AgAlSe₂ ($E_g$ = 2.55 eV) is a semiconductor. KCu₄Se₃ has no band gap: it is a metal.